Ir2Si2Th is a metal, with no band gap.

SiBiTe3's band gap is 0.25 eV.

Ba2Si5N8 is a wide-gap material with a band gap of 4.43 eV.

What is the band gap of Tl3AsSe3? It is 1.3 eV.